How wide is the band gap in K₂Ag₂SnSe₄? It's about 1.8 eV.

YbAgCu₄ is a metallic conductor, and has no band gap.

The band gap in AgTlSe₂ amounts to 0.72 eV.

The valence and conduction bands of AgIn0.95Sn0.05O2 are separated by approximately 2.05 eV.

Ba2MnO2Ag1.86Se2 has a wider band gap (1.18 eV) than KAg₃Se₂ (1.0 eV).